Experimental results

TlGaSe2 (C2/c) by measurement -> unit cell 28.00 Å³ per atom
Mn2As2O7 (C2/m, powder, 295 K) by measurement -> unit cell a = 6.744 Å, b = 8.755 Å, c = 4.803 Å
LaMnSbO (P4/nmm) by measurement -> unit cell a = 4.242 Å, c = 9.557 Å
C10H9Cl2CuN3 (C2, 293 K) by measurement -> unit cell 11.39 Å³ per atom
ScMn2 (P63/mmc, powder) by measurement -> unit cell a = 5.032 Å, c = 8.253 Å
Ni3B2O6 (Pnnm) by measurement -> unit cell a = 4.459 Å, b = 5.396 Å, c = 8.297 Å, 9.07 Å³ per atom
CsTiAsO5 (Pna21, 297 K) by measurement -> unit cell a = 13.489 Å, b = 6.864 Å, c = 10.691 Å, 15.47 Å³ per atom
Cd0.95Cu0.05S (P63mc, film) by measurement -> unit cell a = 4.129 Å, c = 6.727 Å
HfZrO4 (P21/c) by measurement -> unit cell a = 5.133 Å, b = 5.19 Å, c = 5.307 Å
C4H11O8N9 (P-1, 173 K) by measurement -> unit cell 9.83 Å³ per atom
Sr2Pt2Mg (C2/c, powder) by measurement -> unit cell a = 10.207 Å, b = 5.977 Å, c = 8.27 Å
AlSb (F-43m, film) by measurement -> unit cell a = 6.135 Å